NaSnAs
Band gap: 0.65 eV

Cs2NaScI6
Band gap: 3.1 eV

NaLa(WO4)2
Band gap: 4.07 eV

NaBiMo1.5W0.5O8
Band gap: 3.13 eV

Na4SnS4
Band gap: 3.25 eV

Na2Ga2SnS6
Band gap: 2.29 eV